Band gap
- SrIr4In2Ge4: 0.25 eV
- Ag2GeS3: 1.98 eV
- Ba3GeTeS4: 2.5 eV
- CsBa2GeS4Cl: 3.33 eV